The band gap of gallium(III) phosphide is about 2.26 eV.

For Cd3As1.32P0.68, $E_g$ = 0.23 eV.

For GaAs0.6P0.4, the band gap is 1.91 eV.

For germanium phosphide (GeP), the band gap is 0.9 eV.